BiCuSO is a semiconductor. Its bandgap is 1.07 eV.

The accepted value for the bandgap of NaBi(WO4)2 is 3.47 eV.

It takes 1.82 eV to lift an electron across the bandgap of Bi4O7.

The bandgap in Nb0.78Ta0.22CuO3 amounts to about 1.97 eV.

Consider Cu3O4V, which has a bandgap of around 1.17 eV.

What is the bandgap of niobium monoxide (NbO)? It has none, as it is a metal.